The energy gap is 1.75 eV for La₃Se₄Cl, 2.2 eV for LaSeF (P4/nmm), 3.26 eV for Pb0.67La0.22TiO3, 2.12 eV for CsZnLaTe₃, 0 eV for AlLa and 0 eV for Al₂La.